Measured properties

LiTaO3 (R3c): Ferroelectric Curie temperature of LiTaO3 with 36% of the Ta replaced by Nb, up from 873 K in congruent LiTaO3 | measured | value 1092 K
Sm(MnSi)2 (I4/mmm): Temperature at which the low-temperature ferromagnetic state (Sm sublattice ordered) gives way to antiferromagnetism on warming, with 10% of Si replaced by Ge; 41 K for SmMn2Si2 in the same study | measured | value 40 K
Mn3Sn (P63/mmc, polycrystal): Approximate temperature of the transition from triangular antiferromagnetic order (above) to helical antiferromagnetic order (below) in Mn3.04Sn0.96 under 1.03 GPa hydrostatic pressure; pressure raises it from its ambient-pressure value (this is the temperature itself, not the shift) | measured | value 200 K
VO2 (P42/mnm, film, 40 nm): Lowest temperature measured, down to which rutile VO2-δ with oxygen vacancies (δ about 0.2) stays metallic with no gap opening; an upper bound on any metal-insulator transition, which lies at about 340 K in the pristine film | measured | value 1.8 K
SnTe (Fm-3m, polycrystal): Temperature of the anomaly in the linear thermal expansion coefficient that marks the change from rocksalt (above) to ferroelectric rhombohedral R3m (below); approximate, and absent in samples richer in Te than 50.1 at.% | measured | value 90 K
GaAs (P63mc, nanostructure): Ferromagnetic Curie temperature (about 25 K) of wurtzite GaAs with 5% of the Ga replaced by Mn: a spontaneous moment appears below it on cooling in zero field. The long-range order percolates through only a small part of the material; the rest is superparamagnetic or paramagnetic | measured | value 25 K
GdCo5 (P6/mmm): Curie temperature (ferrimagnetic order) of GdCo5 with no Ni, the starting point of the GdCo5-xNix series | measured | value 1000 K
CaMnO3 (Pnma, polycrystal): Néel temperature of CaMnO3, below which the paramagnet orders as a G-type antiferromagnet (each Mn antiparallel to its nearest Mn neighbours), from the heat-capacity anomaly | measured | value 122 K
Cu2Sb (P4/nmm, polycrystal): Ferromagnetic Curie temperature of CuFeSb, the Cu2Sb structure with half of the Cu (the whole tetrahedral, 12-fold site) replaced by Fe | measured | value 375 K
Sr2Cr3(AsO)2 (I4/mmm, powder): Néel temperature of the Cr in the CrO2 planes, below which they have checkerboard (K2NiF4-type) antiferromagnetic order and the Cr2As2-layer moments flop from c into the ab plane | measured | value 291 K
MgCr2O4 (Fd-3m, powder): Antiferromagnetic Néel temperature of Mg1.02Cr1.98O4, in which excess Mg sits on 1% of the Cr sites (Mg-on-Cr antisites, compensated by Cr4+); unchanged within the 0.1 K error from 12.8 K in stoichiometric MgCr2O4 | measured | value 12.9 K
Tb (P63/mmc): Helical antiferromagnet to ferromagnet transition temperature of a Tb single crystal at zero stress, the reference for uniaxial tension along [0001] | measured | value 226.5 K